The accepted value for the energy gap of MoH2Te2O8 is 3.39 eV. Li2CuMo2O8 is a semiconductor with an energy gap of approximately 1.54 eV. InSbMoO6's energy gap is around 2.9 eV. HfMo2 is a metal, with no energy gap. With an energy gap of around 1.0 eV, MoTe2 is a semiconductor. The accepted value for the energy gap of Bi2Mo2O9 is about 3.1 eV. Zn2Mo3O8 (E_g = 1.9 eV) is a semiconductor. TlMo6Se8 is a metal (E_g = 0 eV). Mo0.5Tc0.5 has an energy gap of 0 eV. It is a metal. Mo6Te6I2 is a metal, with no energy gap.